{"formula": "TaS2 (P-3m1, powder, along c, 295 K)", "source": "experimental", "linear thermal expansion coefficient [10⁻⁶/K]": 11}
{"formula": "BaWO4 (I41/a, in the basal plane, 298.15 to 573.15 K)", "source": "experimental", "linear thermal expansion coefficient [10⁻⁶/K]": 4.8}
{"formula": "CdTe (F-43m, 300 K)", "source": "experimental", "linear thermal expansion coefficient [10⁻⁶/K]": 5}
{"formula": "ZrNiSn (F-43m, 313 to 963 K)", "source": "experimental", "linear thermal expansion coefficient [10⁻⁶/K]": 12}
{"formula": "BN (P63/mmc, 300 K)", "source": "experimental", "linear thermal expansion coefficient [10⁻⁶/K]": 10}
{"formula": "CaS (Fm-3m, powder, 295 to 723.15 K)", "source": "experimental", "linear thermal expansion coefficient [10⁻⁶/K]": 13}
{"formula": "RuSe2 (Pa-3, powder, 298 K)", "source": "experimental", "linear thermal expansion coefficient [10⁻⁶/K]": 8.9}
{"formula": "BeO (P63mc, powder, in the basal plane, 293 to 793 K)", "source": "experimental", "linear thermal expansion coefficient [10⁻⁶/K]": 8.2}
{"formula": "PbMoO4 (I41/a, in the basal plane, 303 K)", "source": "experimental", "linear thermal expansion coefficient [10⁻⁶/K]": 10}
{"formula": "BaFe0.9In0.1O2.62 (Pm-3m, 298 to 573 K)", "source": "experimental", "linear thermal expansion coefficient [10⁻⁶/K]": 11}
{"formula": "InI (Cmcm, along b, 295 K)", "source": "experimental", "linear thermal expansion coefficient [10⁻⁶/K]": 21}
{"formula": "NaCrO2 (R-3m, powder, O3-type layered, in the basal plane, 300 K)", "source": "experimental", "linear thermal expansion coefficient [10⁻⁶/K]": 7.3}
{"formula": "V5SiB2 (I4/mcm, polycrystal, in the basal plane, 298 to 1273 K)", "source": "experimental", "linear thermal expansion coefficient [10⁻⁶/K]": 8.8}
{"formula": "Ta0.8Hf0.2C0.94 (Fm-3m, 97.7% dense, 298 to 2273 K)", "source": "experimental", "linear thermal expansion coefficient [10⁻⁶/K]": 7.2}
{"formula": "Ca2MgSi2O7 (P-421m, powder, 273 K)", "source": "experimental", "linear thermal expansion coefficient [10⁻⁶/K]": 8.3}
{"formula": "Zr2SC (P63/mmc, polycrystal, in the basal plane, 295 to 873 K)", "source": "experimental", "linear thermal expansion coefficient [10⁻⁶/K]": 8.6}
{"formula": "HfSiO4 (I41/amd, in the basal plane, 293 to 1293 K)", "source": "experimental", "linear thermal expansion coefficient [10⁻⁶/K]": 3.1}
{"formula": "KClO4 (Pnma, along b, 298 K)", "source": "experimental", "linear thermal expansion coefficient [10⁻⁶/K]": 39}
{"formula": "Zr2.86N3.52O0.48 (I-43d, 295 K)", "source": "experimental", "linear thermal expansion coefficient [10⁻⁶/K]": 6.6}